BiPdTe is a metallic conductor, and has no bandgap.

The conduction band of PbTe0.45Se0.35S0.2 lies 0.34 eV above its valence band.

Another example is CdTe, with a bandgap of 1.48 eV.

K2TeI6 has a 1.38 eV bandgap.

Eg(GaTe) = 1.66 eV.

Pr2TeO2 is a semiconductor with a bandgap of 2.6 eV.

Tl2Hg3Te4 is characterized by a bandgap of about 0.9 eV.

Cs2Cd3Te4 is a semiconductor with a bandgap of 2.45 eV.

For Mn(BiTe2)2, the bandgap is approximately 0.17 eV.

Take the bandgap of Hg0.8Cd0.2Te to be about 0.17 eV.